Laboratory data

LiFeAs (P4/nmm, powder, tetragonal) by measurement -> unit cell a = 3.77 Å, c = 6.35 Å
GaAs0.657P0.343 (F-43m) by measurement -> unit cell a = 5.58 Å
C5H2I (P21/c, 150 K) by measurement -> unit cell 15.6 Å³ per atom
Li (R-3m, 9-layer polytype, polycrystal, 20 K) by measurement -> unit cell a = 3.1 Å, c = 22.76 Å
Ta0.6Hf0.4 (Im-3m) by measurement -> unit cell a = 3.4 Å
YbRhIn5 (P4/mmm) by measurement -> unit cell a = 4.6 Å, c = 7.45 Å
PuRh3 (Pm-3m) by measurement -> unit cell a = 4.01 Å, 16.1 Å³ per atom
SiH20C24 (P-421c, 293 K) by measurement -> unit cell a = 11.45 Å, c = 7.06 Å, 10.3 Å³ per atom
BaTiSi2O7 (P-1, 295 K) by measurement -> unit cell 13.4 Å³ per atom
NaIO2F2 (Cmcm) by measurement -> unit cell b = 7.27 Å
Ba3P3ClO10 (Pca21, 293 K) by measurement -> unit cell a = 14.28 Å, b = 5.6 Å, c = 14.16 Å, 16.6 Å³ per atom
ZrFe2Zn20 (Fd-3m, polycrystal) by measurement -> unit cell a = 13.94 Å